Laboratory data

By experiment, one obtains for SrVHO2 (P4/mmm, for V) an ordered moment of 1.6 μB.
Measurements on FeCr2S4 (Fd-3m, powder, for Cr, 4.2 K) yield an ordered moment of 2.9 μB.
By experiment, one obtains for U2SeN2 (P-3m1, for U, 4 K) an ordered moment of 2.3 μB.
By experiment, one obtains for TbH3(CO2)3 (R3m, powder, for Tb, 1.5 K) an ordered moment of 8.9 μB.
Measurements on U0.75Np0.25O2 (Fm-3m, fluorite, for Np) yield an ordered moment of 0.6 μB.
By experiment, one obtains for UPd2Si2 (I4/mmm, powder, for U, 4.2 K) an ordered moment of 2 μB.
Measurements on YbCo2Si2 (I4/mmm, polycrystal, for Yb) yield an ordered moment of 1.4 μB.
Measurements on TbCuSb2 (P4/nmm, powder, for Tb, 1.4 K) yield an ordered moment of 7.8 μB.
By experiment, one obtains for Fe2TeO6 (P42/mnm, roughly, at 3 K, by neutron diffraction, on a polycrystal, for Fe) an ordered moment of 4.3 μB.
By experiment, one obtains for B4NdRh4 (P42/nmc, give or take 0.5, in a sinusoidally modulated order, at a low temperature, by neutron diffraction, for Nd) an ordered moment of 3.4 μB.
Measurements on Y2Fe17 (R-3m, powder, for Fe, 10 K) yield an ordered moment of 1.9 μB.
By experiment, one obtains for Ba2YReO6 (Fm-3m, powder, for Re, 6 K) an ordered moment of 0.47 μB.
By experiment, one obtains for Fe2SiO4 (Pnma, for Fe) an ordered moment of 4.4 μB.
Measurements on MnNi0.15Cu0.85Sb (F-43m, for Mn, 1.5 K) yield an ordered moment of 3.4 μB.
By experiment, one obtains for Ca3MnNiO6 (R-3c, powder, for Mn) an ordered moment of 2.2 μB.
Measurements on La2Mn2Se2O3 (I4/mmm, at 6 K, by neutron powder diffraction, for Mn) yield an ordered moment of 4.2 μB.
Measurements on CeRh2Si2 (I4/mmm, tetragonal, for Ce) yield an ordered moment of 1.4 μB.
Measurements on Ca2CuO3 (Immm, quasi one-dimensional corner-sharing Cu-O chain structure, for Cu) yield an ordered moment of 0.09 μB.
Measurements on KMnBi (P4/nmm, give or take 0.1, at 8.5 K, by neutron diffraction, on a powder, for Mn) yield an ordered moment of 4.5 μB.
By experiment, one obtains for BaFe2S2.26Se0.59 (Cmcm, for Fe, 6 K) an ordered moment of 1.3 μB.
By experiment, one obtains for ErAl2 (Fd-3m, give or take 0.3, at a low temperature, by neutron diffraction, on a powder, for Er) an ordered moment of 8.3 μB.
By experiment, one obtains for Co2Mn0.6Ti0.4Ge (Fm-3m, for Co, 110 K) an ordered moment of 0.81 μB.
By experiment, one obtains for Nd2NiO4 (P42/ncm, powder, low-temperature tetragonal (LTT) Ruddlesden-Popper, for Nd, 1.5 K) an ordered moment of 3.2 μB.
By experiment, one obtains for SrCo1.5Ni0.5As2 (I4/mmm, for Co, 2 K) an ordered moment of 0.094 μB.
By experiment, one obtains for LaFeO3 (Pnma, powder, for Fe, 290 K) an ordered moment of 4 μB.